Band gap
- magnesium wolframate: 4.06 eV
- Bi2Mo0.94W0.06O6: 2.56 eV
- tricalcium tungstate (Ca₃WO₆): 3.6 eV
- Sr₂CaWO₆: 3.6 eV
- zirconium tungstate (ZrW₂O₈): 4.0 eV
- xenon (Xe): 9.3 eV
- YB₂C₂: 0 eV
- yttrium monoselenide: 0 eV
- yttrium monosulphide (YS): 0 eV
- barium yttrium tantalate: 4.6 eV